K2ZnTe2's band gap is 3.0 eV. K2PtI6 is characterized by a band gap of 1.36 eV. K2Na2Sn3S8 and K3Ta3B2O12 have band gaps of 2.38 and 4.0 eV, respectively. The valence and conduction bands of KGaSnS4 are separated by 2.1 eV. The valence and conduction bands of KCuCe2S6 are separated by 1.8 eV. Na2KSb is a semiconductor. Its band gap is 1.0 eV. K2BaSnS4 ($E_g$ = 3.09 eV) is a wide-gap material. For K2HC3N3O3, the band gap is around 4.94 eV. Consider KBiS2 (alloy), which has a band gap of 1.23 eV.